NaAsSe2
Band gap: 1.87 eV

KCu4Se3
Band gap: 0 eV

La2Mn2Se2O3
Band gap: 1.38 eV

AgGaSiSe4
Band gap: 2.63 eV

tin hexaselenohypodiphosphate (Sn2P2Se6)
Band gap: 1.73 eV

calcium selenide (CaSe)
Band gap: 3.85 eV

SnS1.62Se0.38
Band gap: 1.79 eV

strontium monoselenide (SrSe)
Band gap: 3.81 eV

Rb3Cu8Se6
Band gap: 0 eV

Gd2SeO2
Band gap: 3.6 eV